| Crystal | Band gap (eV) |
|---|---|
| KNiF3 | 6.2 |
| KAgCdS2 | 1.92 |
| K2V3O8 | 0.5 |
| K7NbAs4 | 1.8 |
| K2BaP2S6 | 4.1 |
| KClO3 | 8.0 |
| KHgC4 | 0 |
| K3AgSn3Se8 | 1.8 |
| K2Cd3Te4 | 2.26 |
| KSb | 0.9 |